ZnCu2SnSe4 (I-42m, film): Increase in lattice constant a (after minus before) when further Li is inserted electrochemically into an already Li-alloyed Cu2ZnSnSe4 film with about 5% S on the Se sites. The dose was 5 microamperes for 10,000 s over 0.9 cm2 of a 1.5 micrometre film; four times this dose gives Li/(Li+Cu) of about 4% in a Li-free film. Li is thought to fill Cu sites, not Sn sites by measurement -> value 0.0019 A
Sn (I41/amd, 298 K): Lattice constant c of the beta-Sn-type Sn-Ge solid solution held at 9.9 GPa (not an ambient-pressure value), with about 44% of Sn replaced by Ge as estimated from Vegard's law. The alloy decomposes on release below 0.9 GPa by measurement -> value 2.915 A
VSe2 (P-3m1, powder, 295 K): Lattice constant a of 1T-VSe2 compressed to 12.2 GPa at room temperature, down from 3.350 A at 0.2 GPa by measurement -> value 3.2264 A
Al2SiO5 (P-1): Lattice constant a of kyanite at 4.56 GPa hydrostatic pressure, down from 7.1200 A at ambient pressure by measurement -> value 7.0648 A
LiCl (Fm-3m, film, 223 K): Lattice constant a of metastable wurtzite-type LiCl (P63mc) at -50 °C; rocksalt LiCl in the same film has a cubic a = 5.0630 Å by measurement -> value 3.852 A
Li (Fm-3m, 78 K): Lattice constant a of the low-temperature close-packed phase of Li indexed as hcp (P6_3/mmc; later identified as mainly 9R) at 78 K and ambient pressure by measurement -> value 3.111 A
C (Fd-3m): Lattice constant a of carbon in the hexagonal diamond structure (lonsdaleite, P63/mmc) instead of cubic diamond, at ambient conditions. This is the hexagonal cell's own value, not a difference by measurement -> value 2.51 A
Fe (Im-3m, film, (110) face): Thickness of an uncovered Fe(110) film on W(110) above which the in-plane reorientation from [1-10] (thinner films) is complete and the magnetisation lies uniformly along the bulk easy axis [001] by measurement -> value 56 A
MgB2 (P6/mmm, powder, 298 K): Superlattice period c (one Mg, one Al and two B planes) at 298 K of Mg0.5Al0.5B2, the naturally ordered MgB2/AlB2 superlattice in which single Mg and Al planes alternate along c (n = 1) by measurement -> value 6.7241 A
Cr2CuSe4 (Fd-3m, 293 K): Octahedral (Cr,Ti)-Se bond length, averaged over the Cr and Ti that share the site, in CuCr1.5Ti0.5Se4 (25% of Cr replaced by Ti) by measurement -> value 2.533 A
VO2 (Pnma): Mean Fe-O bond length in natural paramontroseite V0.84Fe0.19Al0.03O2, where Fe is found on a four-coordinate (tetrahedral) site in the channels rather than on the octahedral V site by measurement -> value 1.812 A
ZrCoH3 (Cmcm, powder): Zr-D distance for deuterium on the minority 8e interstitial site with 10% of Co replaced by Ni (ZrCo0.9Ni0.1D3); unchanged within error from 1.937 A without Ni by measurement -> value 1.94 A
Sn(PbO2)2 (P42/mbc): Splitting a minus b of the basal lattice constants of Pb2SnO4 at 2.0 GPa, up from 0.0049 A at ambient pressure: the pseudo-tetragonal cell distorts to orthorhombic Pbam, with a lengthening and b shortening by measurement -> value 1.2393 A
Eu(CoP)2 (I4/mmm, powder): Interlayer P-P distance along c in EuCo2P2 with 10% of Co replaced by Ni, shorter than the 3.319 A of the undoped compound by measurement -> value 3.231 A
Mn3Ge (P63/mmc, 295 K): Lattice constant c at room temperature, in the 120° antiferromagnetic state (Néel temperature 365 K); the value itself, not a change by measurement -> value 4.3055 A
Cu (Fm-3m): Approximate amount by which the mean nearest-neighbour distance around Zn atoms exceeds that around Cu atoms in the same fcc brass with 35.3% Zn; positive means longer bonds around Zn by measurement -> value 0.01 A
KTaO3 (Pm-3m, film, 9.3 nm): Out-of-plane lattice constant c at room temperature of KTaO3 in the polar tetragonal P4mm phase, stabilised by 2.1% in-plane compressive strain on SrTiO3(001) (unstrained cubic Pm-3m KTaO3 has a = 3.988 A; the elongation includes the elastic response to the strain) by measurement -> value 4.063 A
CrPS4 (C2/m, powder, 4 K): Lattice constant a of the conventional monoclinic chemical cell at 4 K, in the A-type antiferromagnetic state (ferromagnetic layers alternating in sign along c); the value itself, not a change by measurement -> value 10.851 A
YGa2 (P6/mmm, powder): Lattice constant c under a hydrostatic pressure of 4.4 GPa (4.094 A at zero pressure) by measurement -> value 3.982 A
BaTiO3 (P63/mmc, 6-layer polytype, powder): Longer Fe-O bond length (to the oxygens of the shared face) of Fe3+ on the face-sharing Ti(2) site in 6H BaTiO3 with 10% of Ti replaced by Fe, annealed at 1500 C by measurement -> value 2.02 A
CaSi2 (R-3m): Lattice constant c (one CaSi2 layer) of the trigonal P-3m1 phase that R-3m CaSi2 turns into under pressure, measured at 12.8 GPa (the R-3m form has c = 30.62 A for six layers at ambient pressure) by measurement -> value 4.4752 A
GaN (P63mc, film): Mean Sc-N nearest-neighbour bond length in wurtzite ScxGa1-xN at x = 0.06 by measurement -> value 2.045 A
Pt (Fm-3m): Cubic lattice constant of fcc Pt compressed to 5.99 GPa (ruby scale, helium medium) at room temperature, down from 3.92268 A at ambient pressure by measurement -> value 3.8956 A
C15H7Cl2N4O2 (P21/c): Interplanar separation of the stacked DDQ radical anions at a hydrostatic pressure of 6 GPa (the distance itself, not its change), down from 2.9 A at 2.55 GPa by measurement -> value 2.75 A